| Material | Band-gap energy (eV) |
|---|---|
| zinc disulfide | 2.7 |
| Zr0.2Ti0.8S3 | 1.19 |
| Na₂In₂SiS₆ | 3.27 |
| tin(II) sulfide | 1.08 |
| Na₂Zn₂S₃ | 3.6 |
| Pb0.975Na0.025Se0.5S0.25Te0.25 | 0.28 |